How wide is the band gap in Cs₂PtCl₆? It's 2.16 eV. Pt₂Si₂Y has no band gap: it is a metal. The band gap of Nb₅OPt₃ is 0 eV, as it is metallic. GePtYb has no band gap: it is a metal. CePtAl₃ is a metallic conductor, and has no band gap. Pt0.5Ni0.5 is a metallic conductor, and has no band gap. Take the band gap of PtAs₂ to be 0.5 eV. GaPt is a metallic conductor, and has no band gap. BaPt₄Ge₁₂ is a metallic conductor, and has no band gap. UPt₅ has no band gap: it is a metal.